composition	value (lab-measured) [muB per Re]
Sr2CrReO6 (Fm-3m, film, 200 K): Re spin moment (negative is antiparallel to the Cr spin) at 200 K and 3.5 T near in-plane, not fully saturated, under 0.78% compressive (001) biaxial strain; the nominally relaxed film has -0.77	-0.76